| Compound | Eg (eV) |
|---|---|
| AuSe | 0.6 |
| Ag₂SeO₃ | 3.72 |